| Compound | Band-gap energy (eV) |
|---|---|
| CuTe2I | 1.2 |
| Pt3Te4 | 0 |
| Cd0.2595Hg0.7405Te | 0.16 |
| Ba3Ge2O4Te3 | 2.08 |
| Cd0.9Be0.1Te | 1.72 |
| Te2V2O9 | 2.0 |
| Rb2Te | 3.3 |
| Bi2Te2S | 0.22 |
| Ni3TeO6 | 2.6 |
| ZnGa2Te4 | 1.35 |